Laboratory data

Cu(NCS)2 (P-1, at 1.4 K, by neutron diffraction, on a powder, for Cu) | experimental | ordered moment 0.3 μB
CrI3 (R-3, powder, for Cr, 4 K) | experimental | ordered moment 3 μB
La2LiRuO6 (P21/c, powder, for Ru) | experimental | ordered moment 2.2 μB
CaMnGe (P4/nmm, powder, for Mn) | experimental | ordered moment 3.8 μB
Fe2.904GeTe2 (P63/mmc, for Fe, 60 K) | experimental | ordered moment 2.18 μB
ErAl2 (Fd-3m, give or take 0.3, at a low temperature, by neutron diffraction, on a powder, for Er) | experimental | ordered moment 8.3 μB
LaNi3Mn2 (P6/mmm, powder, for Ni, 30 K) | experimental | ordered moment 0.06 μB
FePS3 (C2/m, monoclinic layered, for Fe, 2 K) | experimental | ordered moment 4.52 μB
CeIn3 (Pm-3m, cubic AuCu3 type, for Ce) | experimental | ordered moment 0.5 μB
Ba5Cr5O14 (P-3m1, 5-layer polytype, powder, for Cr, 5 K) | experimental | ordered moment 1.4 μB
Nd3TiSb5 (P63/mcm, powder, for Nd) | experimental | ordered moment 2.14 μB
HfFe6Ge6 (P6/mmm, powder, for Fe) | experimental | ordered moment 1.9 μB